AgAlSnSe₄ is known to have a forbidden gap of approximately 1.85 eV. BaFe₂Se₃'s forbidden gap is approximately 0.25 eV. Zn₅CdSe₆ has a forbidden gap of 2.43 eV. CuIn₃Se₅ exhibits a forbidden gap of 1.21 eV. Going from copper zinc germanium selenide (Cu₂ZnGeSe₄) to Ga0.4In1.6Se3, the forbidden gap rises from 1.63 eV to 2.04 eV.